{"formula": "Li0.2Zn0.8Ge1.2Ga0.8N3 (P63mc, diffuse reflectance)", "source": "lab-measured", "band gap [eV]": 3.16}
{"formula": "PbS (Fm-3m, optical transmission)", "source": "lab-measured", "band gap [eV]": 0.37}
{"formula": "CaTa4O11 (P6322, optical transmission)", "source": "lab-measured", "band gap [eV]": 4.5}
{"formula": "In0.12Ga0.88N (F-43m, spectroscopic ellipsometry)", "source": "lab-measured", "band gap [eV]": 2.65}
{"formula": "CaFeSeO (Pnma, orthorhombic layered, corner-shared FeSe2O2 tetrahedra, single-crystal optical absorption, 300 K)", "source": "lab-measured", "band gap [eV]": 1.83}
{"formula": "Sr2ZnO2Cl2 (I4/mmm, powder, diffuse reflectance, 295 K)", "source": "lab-measured", "band gap [eV]": 3.66}
{"formula": "CuInSe1.86Te0.14 (I-42d, external quantum efficiency edge)", "source": "lab-measured", "band gap [eV]": 0.97}
{"formula": "Sr0.98Ti1.02O2.89N0.049 (Pm-3m, film, optical transmittance)", "source": "lab-measured", "band gap [eV]": 3.38}
{"formula": "Th3P4 (I-43d, experimental value quoted from Schoenes et al. (1983) and the Gmelin handbook)", "source": "lab-measured", "band gap [eV]": 0.44}
{"formula": "BaGa2GeSe6 (R3)", "source": "lab-measured", "band gap [eV]": 2.22}
{"formula": "NiO0.96F0.04 (R-3m, film, optical transmission)", "source": "lab-measured", "band gap [eV]": 3.52}
{"formula": "Bi1.5Sb0.5Te1.7Se1.3 (R-3m, tetradymite-type solid solution, pump-probe time-resolved ARPES, 300 K)", "source": "lab-measured", "band gap [eV]": 0.24}
{"formula": "InN (P63mc, film, wurtzite, magnetophotoluminescence, 5 K)", "source": "lab-measured", "band gap [eV]": 0.66}
{"formula": "Al0.48Ga0.52As (P63mc, photoluminescence peak, 2 K)", "source": "lab-measured", "band gap [eV]": 1.86}
{"formula": "Lu0.995Ce0.005PO4 (I41/amd, onset of the slow component in time-resolved VUV luminescence excitation, 7 K)", "source": "lab-measured", "band gap [eV]": 8.8}
{"formula": "AlN (P63mc, wurtzite, optical reflectance plus estimated exciton binding energy, 1.7 K)", "source": "lab-measured", "band gap [eV]": 6.1}
{"formula": "NbSbO4 (Pna21, powder, diffuse reflectance)", "source": "lab-measured", "band gap [eV]": 3.1}
{"formula": "Sr0.975La0.025TiO3 (Pm-3m, nanostructure, diffuse reflectance)", "source": "lab-measured", "band gap [eV]": 3.13}
{"formula": "CaMnGe2O6 (C2/c, powder, diffuse reflectance)", "source": "lab-measured", "band gap [eV]": 3.44}
{"formula": "Ti0.8Zr0.2O2 (I41/amd, nanostructure, UV/vis spectroscopy)", "source": "lab-measured", "band gap [eV]": 3.29}
{"formula": "MoSe2 (P63/mmc, monolayer, scanning tunnelling spectroscopy)", "source": "lab-measured", "band gap [eV]": 2.1}
{"formula": "Nb2O5 (Pbam, powder, diffuse reflectance)", "source": "lab-measured", "band gap [eV]": 3.35}
{"formula": "Al0.33Ga0.67N (P63mc, photoluminescence peak)", "source": "lab-measured", "band gap [eV]": 4.09}
{"formula": "Sn0.95In0.04Ga0.04Te (Fm-3m, doped, cubic rock salt, FTIR diffuse reflectance, 300 K)", "source": "lab-measured", "band gap [eV]": 0.25}